Values from experiment

Experiment gives Ti0.71V0.29C (Fm-3m) a Young's modulus of 453 GPa.
Experiments find that Hf (P63/mmc) has a Young's modulus of 143 GPa.
Experiment gives Ca4.85Ce0.02La0.02P3Si0.1O12F0.9Cl0.08 (P63/m) a Young's modulus of 119 GPa.
Experiments find that EuTiO3 (Pm-3m) has a Young's modulus of 280 GPa.